Experiment gives SrZrO3 (Pnma, powder, orthorhombic perovskite, Pbnm setting, 295 K) a unit cell of a = 5.796 Å, b = 5.817 Å, c = 8.205 Å.
Experiments find that GeH14C6S2F4 (P21/c, 120 K) has a unit cell of 10.06 Å³ per atom.
Experiments find that BaC4O6N8H10 (P-1, 153 K) has a unit cell of 10.22 Å³ per atom.
Experiment gives Na2FeO4 (Cmcm, powder) a unit cell of a = 5.675 Å, b = 9.349 Å, c = 7.16 Å.
Experiments find that K3Nb2CuSe12 (P21/c) has a unit cell of 26.97 Å³ per atom.
Experiments find that Sr2CrWO6 (Fm-3m, polycrystal) has a unit cell of a = 7.82 Å.
Experiment gives NbPO5 (P21/c) a unit cell of 14.10 Å³ per atom.
Experiment gives Ta0.4Hf0.6 (Im-3m) a unit cell of a = 3.459 Å.
Experiment gives SrSn3Pd (I4mm) a unit cell of a = 4.79 Å, c = 11.23 Å, 25.77 Å³ per atom.
Experiments find that CaCO3 (R-3c) has a unit cell of a = 4.991 Å, c = 17.068 Å, 12.27 Å³ per atom.
Experiments find that Rb2TaCuSe4 (Fddd) has a unit cell of a = 5.782 Å, b = 13.924 Å, c = 24.653 Å, 31.01 Å³ per atom.
Experiments find that RbPdF3 (Pm-3m) has a unit cell of a = 4.298 Å.
Experiments find that MnH8C2N4Cl2O2 (Iba2, 295 K) has a unit cell of a = 9.163 Å, b = 12.577 Å, c = 7.34 Å, 11.13 Å³ per atom.
Experiment gives C6H6Cl2CuN4 (P-1, 173 K) a unit cell of 12.25 Å³ per atom.
Experiments find that Co3O4 (Fd-3m) has a unit cell of a = 8.065 Å, 9.37 Å³ per atom.
Experiments find that ScPO4 (I41/amd) has a unit cell of a = 6.574 Å, c = 5.791 Å.